MgTi(NiSb)2's forbidden gap is approximately 0.22 eV.

Sr2MgSi2O7 is an insulator whose forbidden gap is approximately 7.0 eV.

Mg2Ge0.6Si0.4 exhibits a forbidden gap of 0.75 eV.

Mg is a metal, with no forbidden gap.

The forbidden gap in Ba2Mg(BO2)6 amounts to 6.97 eV.

The forbidden gap of CaMg2AlN3 (3.54 eV) is narrower than that of Ca0.999Eu0.001MgSi2O6 (7.9 eV).

Another example is MgYb2S4, with a forbidden gap of 2.5 eV.

The conduction band of MgSiAs2 lies around 1.83 eV above its valence band.

The accepted value for the forbidden gap of Mg3Sb1.4Bi0.6 is 0.27 eV.